[measured] Cr0.54Mn0.54Fe0.54Co0.54Ni0.54Ga0.3O4 (Fd-3m, cubic spinel): unit cell = a = 8.338 Å
[measured] Th3Pd5 (P-62m): unit cell = a = 7.149 Å, c = 3.899 Å, 21.57 Å³ per atom
[measured] Na4NpO5 (I4/m, 298 K): unit cell = a = 7.535 Å, c = 4.616 Å, 13.10 Å³ per atom
[measured] NdMgNi4 (F-43m, powder): unit cell = a = 7.075 Å
[measured] SrAgSb (P63/mmc): unit cell = a = 4.762 Å, c = 8.532 Å, 27.93 Å³ per atom
[measured] CeNi0.80Bi2.03 (P4/nmm, 295 K): unit cell = a = 4.54 Å, c = 9.64 Å
[measured] Yb2Ir2O7 (Fd-3m, powder, pyrochlore, 1.5 K): unit cell = a = 10.104 Å
[measured] Cu2H3ClO3 (Pnma): unit cell = a = 6.03 Å, b = 6.865 Å, c = 9.12 Å, 10.49 Å³ per atom